BaIn2O4
Band gap: 2.8 eV

strontium indium oxide (SrIn2O4)
Band gap: 3.6 eV

cuprous ferrite
Band gap: 1.5 eV

AgCNO
Band gap: 4.0 eV